Bandgap
- Zr2Ir: 0 eV
- ZrIrSb: 1.9 eV
- ZrAl3: 0 eV
- Rb2ZrCl4Br2: 3.78 eV